Bandgap
- SrSe: 3.81 eV
- Sr0.93La0.07TiO3: 3.15 eV